By experiment, one obtains for DyAgGe (P-62m, powder, hexagonal AlNiZr-type (ordered Fe2P), 300 K) a unit cell of a = 7.09 Å, c = 4.2 Å.
Measurements on Zn5P6H22N2O22 (P-1, 293 K) yield a unit cell of 10.79 Å³ per atom.
Measurements on YbAu3.86Al8Si1.14 (P4/mmm) yield a unit cell of a = 4.229 Å, c = 14.422 Å.
Measurements on Li2Mn0.7Fe0.3SiO4 (Pmn21) yield a unit cell of a = 6.285 Å, b = 5.381 Å, c = 5.001 Å.
By experiment, one obtains for BaZr0.5Ti0.5O3 (Pm-3m) a unit cell of a = 4.096 Å.
Measurements on Na2TiF6 (P-3m1) yield a unit cell of a = 9.2 Å, c = 5.13 Å, 13.93 Å³ per atom.
Measurements on K2GeF6 (P-3m1, powder) yield a unit cell of a = 5.62 Å, c = 4.65 Å.
By experiment, one obtains for NiP5HO14 (P21/c, 299 K) a unit cell of 11.96 Å³ per atom.
By experiment, one obtains for Eu2Ir2O7 (Fd-3m, cubic pyrochlore, 100 K) a unit cell of a = 10.274 Å.
By experiment, one obtains for Rb2NaMoF6 (Fm-3m) a unit cell of a = 8.632 Å, 16.08 Å³ per atom.
By experiment, one obtains for TiC0.7N0.3 (Fm-3m, 298 K) a unit cell of a = 4.301 Å.
By experiment, one obtains for NdMg2Cu9 (P63/mmc, powder, hexagonal, ordered CeNi3-derived, 300 K) a unit cell of a = 5.03 Å, c = 16.27 Å.
By experiment, one obtains for Nd3Te4 (I-43d) a unit cell of a = 9.43 Å, 29.95 Å³ per atom.
Measurements on In4Cu3AgTe8 (I-42d) yield a unit cell of a = 6.241 Å, c = 12.505 Å.
By experiment, one obtains for Cu0.01Bi2S3 (Pnma) a unit cell of a = 11.287 Å, b = 3.982 Å, c = 11.142 Å.
By experiment, one obtains for SnI2 (P-3m1, monolayer, layered 2H-PbI2 type (1T) monolayer) a unit cell of a = 4.48 Å.
Measurements on Na5La(WO4)4 (I41/a, powder, 300 K) yield a unit cell of a = 11.633 Å, c = 11.543 Å.
Measurements on LaI3 (Cmcm, powder) yield a unit cell of c = 10.04 Å.
Measurements on CdC6O4N8H6 (C2/c, 296 K) yield a unit cell of 10.92 Å³ per atom.
By experiment, one obtains for K2SnGe3O9 (P-3c1) a unit cell of a = 12.082 Å, c = 10.181 Å, 14.30 Å³ per atom.
By experiment, one obtains for La5Re3MgO16 (P-1, powder) a unit cell of c = 10.168 Å.
By experiment, one obtains for Re2PbO8 (P31m) a unit cell of a = 11.276 Å, c = 4.593 Å, 15.33 Å³ per atom.
By experiment, one obtains for CsFe2As2 (I4/mmm, ThCr2Si2-type tetragonal) a unit cell of c = 15.13 Å.
Measurements on Ca3Au (Pnma) yield a unit cell of a = 7.795 Å, b = 10 Å, c = 6.78 Å, 33.03 Å³ per atom.